Measured properties

formula, source, electronic permittivity
"ZnO (P63mc, wurtzite, in the basal plane)", measured, 3.6
"LiNbGeO5 (Pnma, along a)", measured, 4.4
"CuAlO2 (R-3m, along c)", measured, 3.6
"ZnIn2Se4 (I-4, film)", measured, 6.8
"CrN (Fm-3m, film, 300 K)", measured, 15
HgTe (F-43m), measured, 14
"Al2O3 (R-3c, alpha (corundum), along c, 300 K)", measured, 3
"FeSi (P213, cubic B20)", measured, 200
"TiO2 (P42/mnm, along c)", measured, 7.2
"SnH5CI3N2 (Amm2, film)", measured, 8
GaPO4 (P3121), measured, 2.6
BN (F-43m), measured, 4.5
MnO (Fm-3m), measured, 5
Ga2SeS (P63/mmc), measured, 6.2
"InSb (F-43m, 300 K)", measured, 16
"CdSe (P63mc, along c, 300 K)", measured, 6.3